For PdCrO₂, the band gap is zero.

PbCrO₄ is known to have a band gap of 2.3 eV.

CrO₃ has a band gap of 2.0 eV.

YCr₆Ge₆ is a metal, with no band gap.

The accepted value for the band gap of DyCrO₃ is 3.28 eV.

LaCrSb₃ is a metallic conductor, and has no band gap.

Cr₃Si is a metallic conductor, and has no band gap.

The band gap of Cr₂B is 0 eV, as it is metallic.

The band gap of CrSi₂ (0.35 eV) is narrower than that of TmCrO₃ (3.29 eV).